LaMnO3 ($E_g$ = 1.1 eV) is a semiconductor.

MnAl6 is metallic, so its bandgap is 0 eV.

NiMn has no bandgap: it is a metal.

Another example is Li2MnO3, with a bandgap of about 2.17 eV.

What is the bandgap of ErMn6Sn6? It has none, as it is a metal.

Mn has a bandgap of 0 eV. It is a metal.